CsBaAsS4
Band gap: 2.91 eV

CsAgTeS3
Band gap: 2.4 eV

CsCe2CuSe4
Band gap: 1.55 eV

Cs2HgSn3S8
Band gap: 2.72 eV